compound	unit cell (measured)
H5C3Cl3O (P21/c, 200 K)	13.82 Å³ per atom
SrAs3 (C2/m)	a = 9.61 Å
CaSb2 (P21/m, monoclinic, 300 K)	a = 4.74 Å, b = 4.18 Å, c = 9.071 Å
ScFe6Ge4 (R-3m, powder, 295 K)	c = 20.053 Å
Ba3Sc2Cu2S2O5 (I4/mmm, powder)	a = 4.146 Å
BeAl2O4 (Pnma)	b = 5.481 Å
TiFe0.95Ni0.05 (Pm-3m)	a = 2.981 Å
Ag6Mo10O33 (P-1)	13.71 Å³ per atom
La2NCl3 (Ibam)	a = 13.758 Å, b = 6.922 Å, c = 6.185 Å
AsS (P21/c)	25.09 Å³ per atom
NaPH2O4 (P21/c, 30 K)	10.36 Å³ per atom
TeAuI (P21/c)	32.36 Å³ per atom
KNa2YSi6O15 (Imma)	a = 8.553 Å, b = 14.97 Å, c = 10.623 Å, 13.60 Å³ per atom
LiUF6 (R-3, powder, 295 K)	c = 14.368 Å
CrCuS2 (R3m)	a = 3.482 Å, c = 18.686 Å, 16.35 Å³ per atom
Cu2SnS2.1Se0.9 (Cc)	b = 11.64 Å
Tb2S3 (Pnma)	a = 10.679 Å, b = 3.881 Å, c = 10.491 Å
SmMnO3 (Pnma, 296 K)	a = 5.787 Å, b = 7.515 Å, c = 5.365 Å, 11.66 Å³ per atom
Ti2Pd (I4/mmm, powder)	a = 3.09 Å, c = 10.054 Å
BaCaCO3 (P63mc)	a = 5.284 Å, c = 12.78 Å, 25.75 Å³ per atom
C30H18 (P21/c, 100 K)	a = 9.315 Å, b = 14.983 Å, c = 6.506 Å
Rb2SiS3 (C2/m, 296 K)	29.48 Å³ per atom
Bi4S4ICl3 (Pnma)	a = 8.108 Å, b = 4.043 Å, c = 9.901 Å
NaAlSi (P4/nmm, tetragonal anti-PbFCl type)	a = 4.125 Å, c = 7.368 Å